Values from experiment

| compound | work function [eV], experimental |
|---|---|
| CuI (F-43m, film, zincblende) | 5.7 |